Reported measurements

## Y2Si3N4O3 (P-421m, powder): Solubility limit of Al on the Si sites, with O replacing N alongside: the melilite structure takes up Al to about x = 0.6 in Y2Si3-xAlxO3+xN4-x, for specimens prepared at 1600-1750 C
Measured results
value: 0.6 Al atoms per formula unit